For Sr4Ta2O9, Eg = 4.81 eV. KSc(SeO3)2 is known to have a band gap of 5.4 eV. What is the band gap of CsNbWO6? It is about 3.5 eV. The band gap of AgScO2 (3.8 eV) is narrower than that of LaScO3 (6.0 eV). ZnFe4CoO8 is a semiconductor with a band gap of approximately 1.31 eV.